Measured properties

As measured, Sr2Mn3As2O2 (I4/mmm) is found to have a unit cell of c = 18.84 Å.
As measured, BaTe (Fm-3m, powder) is found to have a unit cell of a = 6.99 Å.
As measured, Na2Zn3GeAs4 (P-3m1, 173 K) is found to have a unit cell of a = 4.095 Å, c = 7.446 Å.
CoC4N9H5 (P21/c, 293 K) was studied experimentally, and its unit cell equals 10.83 Å³ per atom.